Measured properties

## BN (P-6m2, nanostructure, 26 layers): Shift of the in-plane E2g Raman mode (fitted as one peak) of an 8.8 nm h-BN sheet (about 26 layers) per 1% of in-plane uniaxial tensile strain applied to its substrate, linear up to about 0.2%; negative means softening under tension. Strain axis not indexed to the lattice
Experimental results
value: -9.4 cm-1 per % strain